| Material | Eg (eV) |
|---|---|
| SnS0.1Se0.9 | 0.86 |
| Pb14As6S23 | 1.38 |
| Pb2GeS4 | 2.29 |
| ZnSc2S2.8Se1.2 | 1.83 |